SrCaTa₂(NO₂)₂ is known to have a band gap of 2.35 eV.

RhTa is a metallic conductor, and has no band gap.